Band gap
- BiSeI: 1.32 eV
- BiOBr0.125I0.875: 1.75 eV